Some typical values of the gap are 7.08 eV for GdAl₃(BO₃)₄, 1.8 eV for GdFe₂BiO₆, 4.3 eV for KGd(WO₄)₂, 1.41 eV for Gd₂CuO₄, 2.25 eV for BiGdO₃ and 1.94 eV for Rb₂Gd₄Cu₄S₉.